| Compound | Energy gap (eV) |
|---|---|
| Cs2Au2I6 | 1.31 |
| Cs2InAgBr6 | 2.36 |